CaF2
Band-gap energy: 12.0 eV

Sr2F2Bi0.667S2
Band-gap energy: 1.85 eV

EuAgSeF
Band-gap energy: 2.11 eV

PrSF
Band-gap energy: 2.6 eV